Experimental results

compound, source, unit cell
"K5HC2N4 (P4/ncc, 293 K)", experimental, "a = 9.1 Å, c = 11.03 Å, 19.0 Å³ per atom"
"Nb2FeC (P63/mmc, powder, 211 MAX phase, hexagonal)", experimental, "a = 3.13 Å, c = 13.74 Å"
ThIn (Pbcm), experimental, "a = 10.81 Å, b = 9.95 Å, c = 6.52 Å, 29.2 Å³ per atom"
"NdNi2Ge2 (I4/mmm, powder)", experimental, "a = 4.12 Å, c = 9.84 Å"